It takes around 0.87 eV to lift an electron across the band gap of Ca3SiO. What is the band gap of Ce5Si3? It has none, as it is a metal. MnSiN2 is a wide-gap material with a band gap of about 3.5 eV. HfSi2 is metallic, so its band gap is 0 eV. How wide is the band gap in SiB3? It's around 2.0 eV. Cu2.07Zn1.06Ge0.86Si0.10Se4's band gap is 1.36 eV. Y5Si3 is a metal, with no band gap. Si0.068Ge0.916Sn0.016 has a 0.71 eV band gap. IrSi3 is metallic, so its band gap is 0 eV. For CdSiO3, $E_g$ = 5.1 eV.